Ba8Al2IrO14 is a semiconductor with a band gap of approximately 0.7 eV.

BaBrI is an insulator with a band gap of 5.58 eV.

The accepted value for the band gap of Ba5(BO3)3F is about 5.3 eV.

The valence and conduction bands of BaNb2P2O11 are separated by 3.55 eV.

For BaO, the band gap is around 4.0 eV.

The band gap of BaMgF4 is 9.5 eV.

The valence and conduction bands of LiBa2GaS4 are separated by about 3.54 eV.

E_g(K2BaP2S6) = 4.1 eV.

For BaGa2SiSe6, the band gap is approximately 2.88 eV.

BaPd2As2 is a metallic conductor, and has no band gap.